The forbidden gap is 1.64 eV for TaIrGe, 1.36 eV for GeS0.46Se0.54, 0 eV for UMn2Ge2, 0 eV for LaFeSiH, 3.1 eV for Ba1.812H2.618Br and 2.0 eV for magnesium cobalt hydride (Mg2CoH5).